Band gap
- SnBi2S4: 0.54 eV
- Li2ZnSnSe4: 2.0 eV
- Sn2SbSe2I3: 1.22 eV
- SnS0.8Se1.2: 1.53 eV